The accepted value for the forbidden gap of Li₂CdSiS₄ is around 3.76 eV.

The forbidden gap of Cd0.908Zn0.092Te is around 1.56 eV.

The forbidden gap is 2.48 eV in Cd₂NF, against 1.74 eV in Cd₂P₃I.

Cd₂P₂Se₆ has a 2.28 eV forbidden gap.

The valence and conduction bands of CdDy₂S₄ are separated by about 2.5 eV.